Sn3PO4F3's band gap is around 4.31 eV.

AgZnPS4 is characterized by a band gap of about 2.76 eV.

For CrPS4 (C2), Eg = 2.0 eV.

Lanthanum cobalt phosphide oxide is a metal (Eg = 0 eV).

Gallium monophosphide exhibits a band gap of around 2.26 eV.

Molybdenum diphosphide (MoP2) is a metallic conductor, and has no band gap.

Manganese phosphide has a band gap of 0 eV. It is a metal.

Take the band gap of cobalt triphosphide (CoP3) to be 0.43 eV.

MnP4 (C2/c) exhibits a band gap of 0.28 eV.

The accepted value for the band gap of Ga0.2In0.8P is 1.54 eV.